Table 7. Band-gap energy of some solids
Material	E_g (eV)
VO2	0.65
Bi12GeO20	3.25
La2CoIrO6	0.26
ScV0.5P0.5O4	3.46
Tm2O3	5.4
NiNb2O6	2.2